Cs2TeI6 is a semiconductor with a gap of about 1.5 eV.

Sr2NiTeO6 has a wider gap (3.71 eV) than Ba5In4Te4S7 (2.13 eV).

It takes around 1.72 eV to lift an electron across the gap of Cd0.9Be0.1Te.